Zn0.07Ga0.93N0.93O0.07 has a 2.89 eV energy gap.

How wide is the energy gap in Zn0.4Mg0.6WO4? It's 4.76 eV.

ZnLu₂S₄ is a wide-gap material with an energy gap of 3.7 eV.

Consider ZnSnAs₂, which has an energy gap of about 0.7 eV.

Cd0.9766Zn0.0234Te's energy gap is around 1.51 eV.

The valence and conduction bands of ZnTe are separated by 2.26 eV.